Table 2. Band gap of some solids
Material	Eg (eV)
Te3Cl2	1.52
Cs2TeBr6	2.2
RhTe2	0
SrGa2Te4	0.93
Sr2ZnTeO6	4.14
TlFeTe2	0.42
GaTe	1.66
Hg3In2Te6	0.72
GeBi4Te7	0.21
KMnCuTe2	0.95